The accepted value for the band gap of LiIn(IO₃)₄ is about 4.27 eV.

VO₂'s band gap is approximately 0.65 eV.

Ti0.995Cu0.005O2 exhibits a band gap of approximately 3.17 eV.

K₄Ce₂Ta₁₀O₃₀ is a semiconductor whose band gap is 2.3 eV.